What is the energy gap of CdAg? It has none, as it is a metal.

Ag2MoO4 is known to have an energy gap of 3.38 eV.

The energy gap of AgBr is approximately 2.6 eV.

AgI (wurtzite)'s energy gap is 3.0 eV.

With an energy gap of 2.43 eV, Ag3PS4 is a semiconductor.

The energy gap in K3AgSn3Se8 amounts to approximately 1.8 eV.